CrAg(PS3)2
Band-gap energy: 1.32 eV

AgMnO2
Band-gap energy: 1.43 eV

CsAgCdS2
Band-gap energy: 2.42 eV

Ag2ZrF2(SeO3)2
Band-gap energy: 3.12 eV

Cu0.75Ag0.2InTe2
Band-gap energy: 0.93 eV

AgAsSe2
Band-gap energy: 0.9 eV